The gap of silver bismuthate (AgBiO₃) is 0.87 eV.

Calcium manganite is a semiconductor whose gap is 1.55 eV.

For niobium(V) oxide, E_g = 3.4 eV.

The gap in silica (SiO₂) amounts to approximately 9.0 eV.

The conduction band of titanium oxydifluoride (TiOF₂) lies 2.97 eV above its valence band.

The accepted value for the gap of lutetium orthovanadate is approximately 3.8 eV.